Measured properties

When Li2CaHfF8 (I-4) is measured, the unit cell is a = 5.106 Å, c = 10.525 Å, 11.43 Å³ per atom.